Table 2. Band gap of some solids
Material	Eg (eV)
CsSn2Br5	3.3
CsZn0.25W1.75O6	3.5
caesium bismuth bromide (Cs3Bi2Br9)	2.54
CsCuS6	2.2
CsGaSe3	2.17
CsAgSe4	1.63